C (diamond)
Band gap: 5.47 eV

Ta2AlC
Band gap: 0 eV

NbC
Band gap: 0 eV

Rb2PdC2
Band gap: 2.77 eV

C18H10Cl2O2S2
Band gap: 2.08 eV

PrNi2B2C
Band gap: 0 eV